Table 3. Band-gap energy of some solids
Material	$E_g$ (eV)
YOs3B2	0
YCo3B2	0
YTaO4	5.1
YMo6Se8	0